| Compound | E_g (eV) |
|---|---|
| Dy₄GaSbS₉ | 2.58 |
| Mn(SbO₂)₂ | 2.65 |
| PbSb | 0 |
| PbBi0.4Sb1.6Te4 | 0.16 |
| caesium antimony chloride (Cs₃Sb₂Cl₉) | 3.0 |
| Rb₇Sb₃Cl₁₆ | 3.27 |
| Cu2.95SbSe4 | 0.29 |
| PbSb₂S₄ | 1.13 |
| antimony sulfide | 1.7 |
| Sn₂SbS₂I₃ | 1.5 |